What is the bandgap of AgIn5Te8 (alloy)? It is 0.99 eV. EuIr4In2Ge4 exhibits a bandgap of around 0.26 eV.